Table 1. Gap of some solids
Material	$E_g$ (eV)
Cu2Sn3S7	0.93
Sn4Se3S	0.94
SrZnSiSe4	1.93
SrGeOSe2	3.16
SrBi2O6	1.93
SrCsFe4As4	0
Sr3AlSb3	0.7
Li3SrMnN3	1.11
SrSn(PO4)2	3.76
SrSnO3	4.16